For CuIn3Se5, E_g = 1.21 eV. The conduction band of cadmium selenide lies around 1.74 eV above its valence band. Ba(CuSe)2 is characterized by a band gap of about 1.63 eV. E_g(ruthenium diselenide) = 0.9 eV.